How wide is the band gap in SiO2? It's 9.0 eV. LaSi5 is a metal ($E_g$ = 0 eV). The band gap is 3.0 eV in SiC (α), against 2.34 eV in Ce2SiS5. Mg2Ge0.2Si0.8 ($E_g$ = 0.79 eV) is a semiconductor. Si0.068Ge0.916Sn0.016 ($E_g$ = 0.71 eV) is a semiconductor. The band gap in Cu1.97Zn0.98Ge0.09Si0.93Se4 amounts to approximately 2.04 eV. Ce6Si4S17 is known to have a band gap of 2.56 eV. SiP2 is a semiconductor with a band gap of approximately 2.0 eV. With a band gap of approximately 3.33 eV, AgLaSiS4 (P21/c) is a wide-gap material.